It takes around 3.02 eV to lift an electron across the band gap of InGaZn₉O₁₂. The band gap of V₅O₉ is approximately 0.2 eV. The accepted value for the band gap of LaSbSe₂O is 1.0 eV. CoTeO₄ (E_g = 2.42 eV) is a semiconductor. What is the band gap of lead chromate (PbCrO₄)? It is 2.3 eV. Pb₂WO₅ (C2/m)'s band gap is 3.9 eV.